InGaZnO₄ is known to have a bandgap of around 3.5 eV.

EuZn₂Sb₂ is a narrow-gap material. Its bandgap is 0.45 eV.

NdZnAsO is a semiconductor with a bandgap of 1.9 eV.

UCo₂Zn₂₀ has a bandgap of 0 eV. It is a metal.

How wide is the bandgap in SrZnSiSe₄? It's approximately 1.93 eV.

MgZn₃Te₄'s bandgap is 2.4 eV.

The bandgap in MnZnTe₂ amounts to around 2.0 eV.

What is the bandgap of Cu1.95Zn1.1Sn0.96Se4? It is approximately 1.01 eV.

ZnCe₆Si₂S₁₄ possesses a bandgap of approximately 1.8 eV.

MnZn(GeN₂)₂ has a bandgap of 2.6 eV.